Band gap
- BaHf0.45Zr0.55S3: 1.88 eV
- HfS0.4Se1.6: 1.35 eV
- HfS0.51Se1.49: 1.35 eV
- BaHf0.54Zr0.46S3: 1.94 eV